| Crystal | Eg (eV) |
|---|---|
| Si0.068Ge0.916Sn0.016 | 0.71 |
| NaK3Sn3Se8 | 2.2 |
| Ga4SnSe7 | 2.55 |
| Cu4SnS4 | 0.92 |
| Na2SnO3 | 4.2 |
| BaSn2S5 | 2.35 |
| CeIrSn | 0 |
| Cs2SnI3.18Br2.82 | 1.52 |
| Sr2SnO4 | 4.6 |
| Ba2SnS5 | 2.38 |